Laboratory data

- Cu (Fm-3m, polycrystal): Equilibrium solubility limit of Cr in solid fcc Cu at 900 degC, against Cr precipitates (rises with temperature): value (measured) 0.17 wt% Cr